The accepted value for the band gap of Tl2InGaTe4 is approximately 0.88 eV. Eu3InP3 is a semiconductor with a band gap of around 0.5 eV. Consider Ir6In32S21, which has a band gap of 1.48 eV. Ga0.6In1.4Se3 exhibits a band gap of 2.09 eV. For SmInO3, the band gap is 4.12 eV. CeIn3 has no band gap: it is a metal.